CePd2Ga
Band gap: 0 eV

CeFe2Al10
Band gap: 0.06 eV

K2Ce(PO4)2
Band gap: 2.46 eV

CeRh3B2
Band gap: 0 eV